Band gap
- Ca3AlSb3: 0.65 eV
- La4InSbS9: 2.07 eV
- Ge8Sb2Te11: 0.58 eV
- Cs3Sb2Cl9: 3.0 eV
- Ba2AsSbSe5: 1.43 eV
- InSb: 0.17 eV